Measured properties

Ag3Te2Au (I4132, at 4.2 K, by Mössbauer spectroscopy, on natural single crystals, for Au) by measurement -> quadrupole splitting 4.56 mm/s
FeAgO2 (R-3m, at 300 K, by Mössbauer spectroscopy, on a powder, for Fe) by measurement -> quadrupole splitting 0.66 mm/s
ZnFe2O4 (Fd-3m, on a bulk sample, for Fe) by measurement -> quadrupole splitting 0.333 mm/s
AgTe4Au (P2/c, at 4.2 K, by Mössbauer spectroscopy, on a natural sample, for Au) by measurement -> quadrupole splitting 2.83 mm/s